The bandgap is 1.72 eV for Sr2Sb2Se3O2 and 2.44 eV for Sr2Sb2S3O2.